According to lab measurements, Hf(WO4)2 (P213, 299 K) has a unit cell of a = 9.13 Å.
According to lab measurements, CoV2O6 (P-1, powder) has a unit cell of c = 8.892 Å.
According to lab measurements, Cs3CdH5 (I4/mcm) has a unit cell of a = 8.424 Å, c = 12.592 Å.
According to lab measurements, KAlSiO4 (P63) has a unit cell of a = 5.161 Å, c = 8.693 Å, 14.32 Å³ per atom.
According to lab measurements, Sm3Pd6Sb5 (Pmmn, polycrystal) has a unit cell of c = 9.886 Å.
According to lab measurements, ZrFeSi (Pnma, powder) has a unit cell of c = 7.191 Å.
In the laboratory, TmRhIn (P-62m) shows a unit cell of a = 7.472 Å, c = 3.805 Å.
In the laboratory, Na2C2O4 (P21/c) shows a unit cell of b = 5.243 Å.
According to lab measurements, Ti3Pt (Pm-3n) has a unit cell of a = 5.03 Å, 15.91 Å³ per atom.
In the laboratory, C3Br (Fdd2, 150 K) shows a unit cell of a = 13.647 Å, b = 21.689 Å, c = 12.508 Å, 19.28 Å³ per atom.
In the laboratory, Sr1.6Ba0.4CoO2Cu2S2 (I4/mmm, 298 K) shows a unit cell of a = 4.01 Å, c = 17.93 Å.
According to lab measurements, PrSi2Ni2 (I4/mmm) has a unit cell of a = 4.047 Å, c = 9.626 Å, 15.77 Å³ per atom.
In the laboratory, Mg3Cr2Si3O12 (Ia-3d, powder, garnet, cubic) shows a unit cell of a = 11.596 Å.
In the laboratory, CaTeO3 (P-1, 200 K) shows a unit cell of 16.41 Å³ per atom.
In the laboratory, Ag2Te9Pd14 (I4/m) shows a unit cell of a = 8.96 Å, c = 11.822 Å, 18.98 Å³ per atom.
In the laboratory, Pb0.94Sr0.06Zr0.52Ti0.48O3 (Cm, pseudotetragonal monoclinic perovskite, 300 K) shows a unit cell of a = 5.725 Å, b = 5.722 Å, c = 4.107 Å.
According to lab measurements, Co2FeSi (Fm-3m, powder, L2_1 Heusler) has a unit cell of a = 5.64 Å.
In the laboratory, TiN (Fm-3m, ceramic, fcc rocksalt) shows a unit cell of a = 4.242 Å.
According to lab measurements, Cu9Se4Cl6O14 (C2/m) has a unit cell of 16.08 Å³ per atom.
In the laboratory, BaHoFe2O5 (Pmma) shows a unit cell of a = 8.032 Å, b = 3.836 Å, c = 7.522 Å, 12.87 Å³ per atom.
According to lab measurements, CsCdPO4 (P21, 100 K) has a unit cell of 17.27 Å³ per atom.
In the laboratory, BaAg2 (Imma) shows a unit cell of a = 4.958 Å, b = 8.063 Å, c = 8.453 Å, 28.16 Å³ per atom.
According to lab measurements, C17H14N2 (C2/m, 296 K) has a unit cell of 10.25 Å³ per atom.
According to lab measurements, Ti2N (P42/mnm) has a unit cell of a = 4.945 Å, c = 3.034 Å.
In the laboratory, Nb4AlC3 (P63/mmc, powder) shows a unit cell of a = 3.13 Å, c = 24.121 Å.
According to lab measurements, CuH12C4Br4N2 (C2/c, 295 K) has a unit cell of 15.09 Å³ per atom.
According to lab measurements, Ca5Zr3F22 (P21212, 296 K) has a unit cell of a = 7.406 Å, b = 9.984 Å, c = 9.905 Å, 12.21 Å³ per atom.
In the laboratory, La3ZrSb5 (P63/mcm, 295 K) shows a unit cell of c = 6.359 Å.
According to lab measurements, Ba3P4O13 (P-1, 293 K) has a unit cell of 15.02 Å³ per atom.
In the laboratory, PrAu3Al7 (R-3c, 293 K) shows a unit cell of c = 21.066 Å.
In the laboratory, Sr3In0.9Co1.1O6 (R-3c) shows a unit cell of a = 9.594 Å, c = 11.022 Å.
According to lab measurements, Bi0.84Sb0.16 (R-3m, rhombohedral A7) has a unit cell of a = 4.524 Å, c = 11.816 Å.